Take the forbidden gap of NaInO₂ to be 3.9 eV. GdBi₂ClO₄ is characterized by a forbidden gap of 2.34 eV. Take the forbidden gap of H₂O to be 7.4 eV. AgSbO₃ (ilmenite) has a 2.4 eV forbidden gap. LiGaO₂ is known to have a forbidden gap of approximately 5.6 eV. The forbidden gap of CsAu(IO₃)₄ is about 2.6 eV.